BaHgSnS4 is a semiconductor whose bandgap is 2.77 eV. The bandgap in Sr2InO3CuS amounts to around 2.29 eV. The valence and conduction bands of CsLaGeS4 are separated by 3.6 eV. BiCuOS0.5Se0.5 is a semiconductor. Its bandgap is approximately 0.89 eV. The valence and conduction bands of CsBa2SnS4Cl are separated by approximately 2.6 eV. HfSiS has a bandgap of 0 eV. It is a metal. Eg(AgAsS2) = 2.08 eV. The valence and conduction bands of boron monosulfide are separated by 3.1 eV. Another example is Ag2BaGeS4, with a bandgap of around 2.12 eV. Nickel disulfide has a 0.27 eV bandgap.